Laboratory data

[measured] Mg(HO)2 (P-3m1, at 514.5 nm, in the basal plane): refractive index = 1.57